Experimental results

compound, source, value [cm-1/GPa]
"TbCrO3 (Pnma, polycrystal): pressure coefficient of the Ag(4) octahedral rotation Raman mode", experimental, 2.04
"LuCrO3 (Pnma, powder, orthorhombic perovskite, 300 K): Ag(1) Cr-O anti-stretching mode", experimental, 4.2
"In2S3 (I41/amd, tetragonal defect spinel): A1g(5), linear coefficient at zero pressure", experimental, 4.4
La2O3 (P-3m1): Linear pressure coefficient dω/dP of the low-frequency A1g Raman mode (190 cm-1 at zero pressure) of A-type La2O3; positive means the mode stiffens under compression, experimental, 2.19
Cd(GaS2)2 (I-4): Zero-pressure slope dω/dP of the E(TO) Raman mode at 239.9 cm-1 under hydrostatic pressure (positive: frequency rises on compression), experimental, 6.9
"LaAgSb2 (P4/nmm, tetragonal ZrCuSiAs-type, 300 K): Eg(3) mode, d(omega)/dP", experimental, 2.079